Band gap
- AgGaGeS4: 2.8 eV
- Eu3Ag2Ge2Se8: 2.0 eV
- Nb3Ag: 0 eV
- AgBi3S5: 0.6 eV
- AgTe3: 0 eV
- Ag3AsS3: 2.0 eV
- AgY: 0 eV
- AgSbO3 (ilmenite): 2.4 eV
- AgIn5S8: 1.8 eV
- Cu0.88Ag0.1InTe2: 0.96 eV